EuScCuS₃
Band gap: 1.63 eV

Na₂Ga₂GeS₆
Band gap: 3.29 eV

Ag₂ZnGeS₄
Band gap: 2.5 eV

Cu2ZnSn0.5Si0.5S4
Band gap: 1.7 eV

K₂TiCu₂S₄
Band gap: 2.04 eV

Cu₂HgGeS₄
Band gap: 1.6 eV